ZnH8C6N2Cl2O2 (Pc, 296 K) | lab-measured | unit cell 12.05 Å³ per atom
Lu2C3 (I-43d) | lab-measured | unit cell a = 8.035 Å
C10H10Cl4N2O2Pu (P-1, 100 K) | lab-measured | unit cell 12.79 Å³ per atom
BaClI (Pnma, orthorhombic, Pnma setting) | lab-measured | unit cell a = 8.483 Å, b = 4.952 Å, c = 9.614 Å